Gap
- PdPS: 1.4 eV
- Cu0.88Ga0.815Ge0.17S2: 2.15 eV